What is the forbidden gap of La₄Bi₃? It has none, as it is a metal.

Consider LiLaSiS₄, which has a forbidden gap of 3.71 eV.

LaCrSb₃ has no forbidden gap: it is a metal.

LaPdSi₃ is a metal ($E_g$ = 0 eV).